The conduction band of CuN3 lies about 4.17 eV above its valence band. It takes 1.7 eV to lift an electron across the band gap of Ca2CuO3. E_g(CsCuCe2S6) = 2.0 eV. RbCu2VS4's band gap is 1.45 eV.